Take the bandgap of BaHf0.54Zr0.46S3 to be 1.94 eV. Cu0.675Ga0.62Ge0.365S2 is a semiconductor. Its bandgap is around 2.24 eV. KBiS2 (alloy) and CuSm3GeS7 have bandgaps of 1.23 and 2.29 eV, respectively. CsCuS6's bandgap is around 2.2 eV. How wide is the bandgap in KYbSiS4? It's 2.34 eV. Ca2GeGa2S6O possesses a bandgap of about 3.15 eV. The bandgap of LiBa2InS4 is 3.05 eV. E_g(FePS) = 0.25 eV. Indium(II) sulfide (InS) has a bandgap of about 1.9 eV.